It takes 0.22 eV to lift an electron across the band gap of Hf3Co(CuS4)2.

The valence and conduction bands of Cu2PHO5 are separated by 3.2 eV.